Ti0.953Ag0.047 (P63/mmc) by measurement -> Young's modulus 126.4 GPa